Table 3. Band gap of some solids
Material	Eg (eV)
LiLa₃GeS₇	3.02
Li₂CoSnS₄	2.42
Rb₂Gd₄Cu₄S₉	1.94
GeS0.63Se0.37	1.42
LaSO	2.56
Ti₂S	0